YVO₄ is a wide-gap material whose bandgap is approximately 3.7 eV.

For Ca₂FeOsO₆, $E_g$ = 1.2 eV.

$E_g$(KTaO₃ (perovskite)) = 3.57 eV.

TeO₃'s bandgap is 3.25 eV.